Some typical values of the forbidden gap are 0 eV for CeIr2Si2, 2.7 eV for CeTi2O6, 2.08 eV for CeSF, 0.08 eV for Ce3Pt3Sb4, 0 eV for CeAl3, 0 eV for CeMg2, 0 eV for CeNi2B2C, 0.3 eV for Sr2CeIrO6, 0 eV for CePtSi and 0 eV for CeRh.